Experimental results

Q: What unit cell has been measured for EuB6 (Pm-3m)?
A: a = 4.19 Å, 10.5 Å³ per atom.

Q: What unit cell has been measured for LiNdGe2 (Pnma, 200 K)?
A: a = 7.77 Å, b = 3.94 Å, c = 10.64 Å, 20.4 Å³ per atom.

Task: give the experimental result for K2Si3SnO9 (P63/m).
Answer: unit cell a = 6.86 Å, c = 10.12 Å, 13.7 Å³ per atom

Q: What unit cell has been measured for Li0.75Ag0.25InSe2 (Pna21)?
A: a = 7.22 Å, b = 8.45 Å, c = 6.84 Å.

Q: What unit cell has been measured for CdCl2 (R-3m)?
A: a = 3.85 Å, c = 17.46 Å, 24.9 Å³ per atom.

Task: give the experimental result for MnH14C4N8O6 (P-1, 293 K).
Answer: unit cell 9.4 Å³ per atom

Q: What unit cell has been measured for Re0.9W0.1 (P63/mmc)?
A: a = 2.77 Å, c = 4.49 Å.

Q: What unit cell has been measured for LiH (Fm-3m)?
A: a = 4.03 Å, 8.2 Å³ per atom.